Reported measurements

formula & method & value [A^2] \\
\hline
Au (Fm-3m): Static (non-thermal) mean-square spread of the nearest-neighbour Au-Cu bond length in random fcc Au with 20 at.% Cu; zero would mean no local distortion & experiment & 0.0035 \\